Values from experiment

As measured, CdH16C6N2Cl4 (Pnma, 293 K) is found to have a unit cell of a = 7.657 Å, b = 18.782 Å, c = 8.453 Å, 10.48 Å³ per atom.

As measured, EuBN2 (R-3c, 293 K) is found to have a unit cell of a = 11.937 Å, c = 6.807 Å, 11.67 Å³ per atom.

ZnS (P63mc, powder, 298 K) was studied experimentally, and its unit cell equals a = 3.823 Å.

As measured, CuReO4 (I41cd) is found to have a unit cell of a = 13.697 Å, c = 7.773 Å.

Ba3P2O8 (R-3m) was studied experimentally, and its unit cell equals a = 5.589 Å, c = 20.961 Å, 14.54 Å³ per atom.

As measured, Ni3Sn2S2 (R-3m) is found to have a unit cell of a = 5.459 Å, c = 13.169 Å, 16.19 Å³ per atom.

As measured, C6H2NF5 (Cc, 100 K) is found to have a unit cell of 10.79 Å³ per atom.

As measured, MnCu2Sn (Fm-3m) is found to have a unit cell of a = 6.176 Å, 14.72 Å³ per atom.

MoS2 (R3m) was studied experimentally, and its unit cell equals a = 3.163 Å, c = 18.37 Å, 17.68 Å³ per atom.

Na2Cr2O7 (P-1) was studied experimentally, and its unit cell equals 14.97 Å³ per atom.

CaC2 (C2/m, powder) was studied experimentally, and its unit cell equals a = 7.226 Å, b = 3.853 Å, c = 7.376 Å.

Zn0.85Co0.15O (P63mc) was studied experimentally, and its unit cell equals a = 3.254 Å, c = 5.204 Å.

As measured, PdTe0.5Bi0.5 (P63/mmc, 295 K) is found to have a unit cell of a = 4.189 Å, c = 5.678 Å.

As measured, CHO2N3 (P21/c, 293 K) is found to have a unit cell of 11.47 Å³ per atom.

In6S7 (P21/m) was studied experimentally, and its unit cell equals a = 9.09 Å, b = 3.887 Å.

As measured, NiGa2O4 (Fd-3m) is found to have a unit cell of a = 8.26 Å.

MoS2 (P63/mmc, nanostructure) was studied experimentally, and its unit cell equals a = 3.149 Å.

As measured, TbSb (Fm-3m, powder) is found to have a unit cell of a = 6.17 Å.

As measured, GeTe (Fm-3m) is found to have a unit cell of a = 5.986 Å, 26.81 Å³ per atom.

As measured, TaTl2AgS4 (P21/c) is found to have a unit cell of 25.83 Å³ per atom.

As measured, Li6SiO4Cl2 (Pna21, orthorhombic ordered hexagonal-argyrodite derivative (RT), Pna2_1 setting, 100 K) is found to have a unit cell of a = 10.52 Å, b = 6.076 Å, c = 9.953 Å.

CaMnGe2O6 (C2/c, clinopyroxene, monoclinic C2/c) was studied experimentally, and its unit cell equals a = 10.279 Å, b = 9.176 Å, c = 5.471 Å.

OsPt4 (Fm-3m) was studied experimentally, and its unit cell equals a = 3.905 Å.

MgV2O4 (Fd-3m) was studied experimentally, and its unit cell equals a = 8.42 Å, 10.66 Å³ per atom.

NaUO4 (R-3m) was studied experimentally, and its unit cell equals a = 3.954 Å, c = 17.66 Å, 13.28 Å³ per atom.

As measured, Nb0.86CoSb (F-43m) is found to have a unit cell of a = 5.903 Å.

As measured, LaCN2Cl (P21/m) is found to have a unit cell of 15.92 Å³ per atom.

LuH2ClO2 (Pnma, 140 K) was studied experimentally, and its unit cell equals a = 12.609 Å, b = 3.509 Å, c = 6.184 Å, 11.40 Å³ per atom.

As measured, Ce3Cd2As6 (C2/m, monoclinic Cd-vacancy-ordered superstructure, 293 K) is found to have a unit cell of a = 21.621 Å, b = 4.063 Å, c = 12.224 Å.

As measured, PdSb2 (Pa-3, powder, pyrite-type cubic, 300 K) is found to have a unit cell of a = 6.464 Å.

CsCoH5C2P2O6 (P21/c, 293 K) was studied experimentally, and its unit cell equals 12.36 Å³ per atom.

As measured, LaCrGe3 (P63/mmc, 295 K) is found to have a unit cell of a = 6.2 Å, c = 5.766 Å, 19.20 Å³ per atom.